| Crystal | $E_g$ (eV) |
|---|---|
| Ag2BaGeS4 | 2.12 |
| CuGaS0.5Se1.5 | 1.87 |
| Cu2S (chalcocite) | 1.2 |
| cadmium gallium sulfide | 3.44 |
| MgY6Si2S14 | 2.26 |
| SnS1.88Se0.12 | 2.01 |
| Na2CuSbS3 | 1.8 |
| Mn0.5Cd0.5S | 2.24 |
| PbSb2S4 | 1.13 |
| Dy3GaS6 | 2.8 |